Laboratory data

- TbScO3 (Pnma): unit cell (experimental) a = 5.73 Å, b = 7.92 Å, c = 5.47 Å, 12.4 Å³ per atom
- H4CN (P21/c, 296 K): unit cell (experimental) 7.5 Å³ per atom
- Y0.5Er0.5PO4 (I41/amd, 293 K): unit cell (experimental) a = 6.87 Å, c = 6.01 Å
- Fe3O4 (Fd-3m): unit cell (experimental) a = 8.38 Å, 10.5 Å³ per atom